Measured properties

When NH4ZnB(PO4)2 (P-1) is measured, the unit cell is a = 7.437 Å, b = 7.612 Å, c = 7.85 Å.
Researchers measured KZrCuS3 (Cmcm, 113 K) and found that its unit cell is a = 3.73 Å, b = 13.915 Å, c = 9.754 Å.
When CsPbBr3 (Pnma, film) is measured, the unit cell is a = 8.31 Å, b = 11.79 Å, c = 8.21 Å.
When RbGdSe2 (R-3m, 153 K) is measured, the unit cell is a = 4.247 Å, c = 23.689 Å.
Researchers measured Y3Si5N9O (Pbcm, 150 K) and found that its unit cell is a = 4.97 Å, b = 16.119 Å, c = 10.628 Å, 11.82 Å³ per atom.
Researchers measured AlSb (F-43m, film) and found that its unit cell is a = 6.135 Å.
When Cs2Sn0.75Ti0.25Br6 (Fm-3m, vacancy-ordered double perovskite, cubic) is measured, the unit cell is a = 10.74 Å.
Researchers measured Ag0.8Sn0.2 (P63/mmc) and found that its unit cell is a = 2.966 Å.
When Fe2N (P-31m) is measured, the unit cell is a = 4.793 Å, c = 4.417 Å, 9.76 Å³ per atom.
Researchers measured Ca0.995Mg0.005TiO3 (Pnma) and found that its unit cell is b = 7.644 Å.
When SrRuO3 (Pnma) is measured, the unit cell is a = 5.568 Å, b = 7.845 Å, c = 5.532 Å, 12.08 Å³ per atom.
When Sr0.066Bi2Se2.95S0.05 (R-3m, 295 K) is measured, the unit cell is a = 4.142 Å, c = 28.56 Å.
When Ge0.97Sn0.03 (Fd-3m, 48 nm, 295 K) is measured, the unit cell is a = 5.678 Å.
When KNi3P3O11 (P21/c, 296 K) is measured, the unit cell is 11.23 Å³ per atom.
When CdSiO3 (P21/c) is measured, the unit cell is a = 6.946 Å, b = 7.256 Å, c = 15.07 Å.
When Rb3Mn2Cl7 (I4/mmm) is measured, the unit cell is a = 5.089 Å, c = 26.146 Å, 28.21 Å³ per atom.
Researchers measured Nb5As4Pd4 (I4/m) and found that its unit cell is a = 10.446 Å, c = 3.787 Å, 15.89 Å³ per atom.
When CeCrGe3 (P63/mmc, powder, hexagonal perovskite, 295 K) is measured, the unit cell is a = 6.14 Å, c = 5.711 Å.
Researchers measured Pr2Ni2Sn (Immm) and found that its unit cell is a = 4.438 Å.
When BaMg2Si2O7 (C2/c, powder, 295 K) is measured, the unit cell is a = 7.241 Å, b = 12.71 Å, c = 13.75 Å.
When B5H8C3 (P-1, 296 K) is measured, the unit cell is 9.52 Å³ per atom.
When La3NbO7 (Pnma) is measured, the unit cell is a = 7.747 Å, b = 11.149 Å, c = 7.611 Å, 14.94 Å³ per atom.
Researchers measured Rb3H5Pd (P4/mbm) and found that its unit cell is a = 7.8 Å, c = 5.987 Å, 20.24 Å³ per atom.
Researchers measured Tl2SnF6 (P-3m1, powder) and found that its unit cell is a = 6.09 Å, c = 4.878 Å.